Table 3. Bandgap of some solids
Material	$E_g$ (eV)
HgTlS2	1.28
Ca2GeGa2S6O	3.15
Cd4GeS6	2.52
Ir6In32S21	1.48
TiS3	1.07
Cu3PS3Se	2.06
Nd2SO2	4.28
Mn0.5Cd0.5S	2.24
Cu2SrGeS4	2.8
NaYbS2	2.7